Laboratory data

formula & method & standard entropy [J/(mol K)] \\
\hline
Nd2O3 (P-3m1, 298.15 K) & experiment & 158.6 \\
Mg (P63/mmc, 298.15 K) & experiment & 32.54 \\
AsI3 (R-3, 298.15 K) & experiment & 213.1 \\
LiCoO2 (R-3m, 298.15 K) & experiment & 52.44 \\
Rh (Fm-3m, 298.15 K) & experiment & 31.5 \\
B0.857143O0.142857 (R-3m, 298.15 K) & experiment & 5.621 \\
V2O3 (R-3c, 298.15 K) & experiment & 98.3 \\
In2S3 (I41/amd, powder, tetragonal, 298.15 K) & experiment & 159.6 \\